Band gap
- Si0.096Ge0.882Sn0.022: 0.74 eV
- Ce₄Si₃S₁₂: 2.38 eV
- Ir₄Si₁₀Y₅: 0 eV
- CeRuSiH: 0 eV
- Ge0.8Si0.2: 0.86 eV
- Y₄Si₃S₁₂: 2.5 eV